compound & method & value [degC] \\
\hline
BaTiO3 (P4mm, polycrystal): Ferroelectric Curie temperature (tetragonal to cubic) of BaTi1-xZrxO3 with x = 0.009 of the Ti replaced by Zr & experiment & 130.8 \\
TiPd (Pmma): Austenite finish temperature (orthorhombic B19 to cubic B2, on heating) of TiPd with 20% of the Ti replaced by Zr (10 at% Zr), lowered from 587 degC in undoped TiPd & experiment & 308 \\